For Ba₂Si₅N₈, Eg = 4.43 eV.

For Ba₂AsSbSe₅, the energy gap is around 1.43 eV.

Eg(Ba₃GeTeS₄) = 2.5 eV.

BaSnS₂'s energy gap is approximately 2.4 eV.